In1.2Ga0.8HgSe4
Band gap: 1.79 eV

Ga0.6In1.4Se3
Band gap: 2.09 eV

Ga0.8In1.2Se3
Band gap: 2.19 eV

Ga5V2
Band gap: 0 eV